Measured properties

- Mo (Im-3m, by positron annihilation): vacancy formation energy (measured) 3 eV